GaP
Band gap: 2.26 eV

Li3GaN2
Band gap: 4.15 eV

BaGa2GeS6
Band gap: 3.26 eV

MgGa2Se4 (I-4)
Band gap: 2.96 eV

Y4GaSbS9
Band gap: 2.06 eV

MnGa2S4
Band gap: 3.47 eV